K₃Sm(AsS₄)₂
Bandgap: 2.2 eV

Sm₂Te₃
Bandgap: 0.7 eV

Sm₄Se₃O₄
Bandgap: 1.9 eV

SmInO₃
Bandgap: 4.12 eV

Sm₂O₃
Bandgap: 5.0 eV

Sm
Bandgap: 0 eV